## NiO (Fm-3m, powder, 2 K): Rhombohedral distortion of the cubic cell in the type-II antiferromagnetic state at 2 K, (√6 − c/a)/√6 in hexagonal axes; zero in the cubic paramagnet, positive for contraction along the [111] spin-stacking direction
Experimental results
value: 1.9 1e-3